The accepted value for the band gap of Ba5In4Te4S7 is approximately 2.13 eV.

Take the band gap of BaCuSF to be about 3.2 eV.

$E_g$(Ba2ThS6) = 2.46 eV.

For BaCu2S2, $E_g$ = 2.3 eV.

The valence and conduction bands of BaBi2Nb2O9 are separated by 3.3 eV.

BaFe2Se3 possesses a band gap of around 0.25 eV.